Table 6. Forbidden gap of some solids
Material	Eg (eV)
CaMnGe₂O₆	3.44
CaHg	0
Ca0.95Mn0.05MoO4	3.76
CaSb₂	0
CaMgZnN₂	2.45
Sr₂CaMoO₆	2.7